Some typical values of the band gap are 3.8 eV for Rb2LiVO4, 2.45 eV for Rb1.56Ni0.78Ti7.22O16, 1.83 eV for Rb2Ag2GeSe4, 4.0 eV for rubidium iodate, 0.58 eV for RbZn4As3 and 1.45 eV for RbCu2VS4.